Values from experiment

BH4C3O2 (P21/c, 100 K) was studied experimentally, and its unit cell equals 10.0 Å³ per atom.
AlCl3 (C2/m) was studied experimentally, and its unit cell equals a = 5.91 Å, b = 10.23 Å, c = 6.15 Å.
Gd6C3Cl5 (C2/m) was studied experimentally, and its unit cell equals 22.2 Å³ per atom.
Yb6MoO12 (R-3, powder) was studied experimentally, and its unit cell equals a = 9.61 Å, c = 9.17 Å.
As measured, CH3ON5 (P-1, 298 K) is found to have a unit cell of 8.8 Å³ per atom.
Ba5Co5ClO13 (P63/mmc) was studied experimentally, and its unit cell equals a = 5.67 Å, c = 24.3 Å, 14.1 Å³ per atom.
As measured, Fe0.53Cr0.47As2 (Pnnm) is found to have a unit cell of a = 5.38 Å, b = 6.14 Å, c = 2.93 Å.
Lu2MnCoO6 (P21/c, powder, 295 K) was studied experimentally, and its unit cell equals a = 5.16 Å, b = 5.55 Å.
As measured, Gd2NiAl4Ge2 (I4/mmm, polycrystal) is found to have a unit cell of c = 19.42 Å.
BaAu0.9Si1.1 (P6/mmm) was studied experimentally, and its unit cell equals a = 4.35 Å, c = 4.85 Å.
Cs2SnI2Cl2 (I4/mmm) was studied experimentally, and its unit cell equals a = 5.59 Å, c = 18.9 Å.
As measured, Cs2NaAs7 (P21/c, 200 K) is found to have a unit cell of 32.6 Å³ per atom.
LiInTe2 (I-42d) was studied experimentally, and its unit cell equals a = 6.4 Å, c = 12.46 Å.
Dy2Ge2O7 (P41212) was studied experimentally, and its unit cell equals c = 12.43 Å.
As measured, MoI2 (Cmce) is found to have a unit cell of a = 15.8 Å, b = 12.56 Å, c = 12.56 Å, 34.6 Å³ per atom.
ZrSi3Pd3 (Cmcm, 295 K) was studied experimentally, and its unit cell equals a = 3.81 Å, b = 15.55 Å, c = 7.04 Å, 14.9 Å³ per atom.
MgFeBO4 (Pnma, 296 K) was studied experimentally, and its unit cell equals c = 9.42 Å.
As measured, Re (P63/mmc, 295 K) is found to have a unit cell of a = 2.76 Å, c = 4.46 Å.
CrPt3 (Pm-3m) was studied experimentally, and its unit cell equals a = 3.87 Å.
P3BrCl14 (I4) was studied experimentally, and its unit cell equals a = 8.74 Å, c = 12.32 Å.
Ti3GaP5H9C5NO22 (P21, 110 K) was studied experimentally, and its unit cell equals 10.4 Å³ per atom.
As measured, SrAu5 (P6/mmm) is found to have a unit cell of a = 5.63 Å, c = 4.62 Å, 21.1 Å³ per atom.
As measured, PbTe (Fm-3m, rocksalt, 125 K) is found to have a unit cell of a = 6.44 Å.
As measured, Zn4P3C3N3O13 (P21, 298 K) is found to have a unit cell of 17.2 Å³ per atom.